Band gap
- Pb3.0SBr1.2I2.8: 2.26 eV
- BiSeBr: 1.5 eV